Table 2. Bandgap of some solids
Material	E_g (eV)
Mo3Pt	0
platinous sulfide	0.64
BaPt4Ge12	0
PtSc	0
PtNb	0
LaPt	0
NbPtGe	0
Nb5OPt3	0
UPt	0
CaPtSi3	0